| Compound | Band gap (eV) |
|---|---|
| CeBRh3 | 0 |
| Rh3Bi14 | 0 |
| Pb2Rh | 0 |
| metallic rhodium | 0 |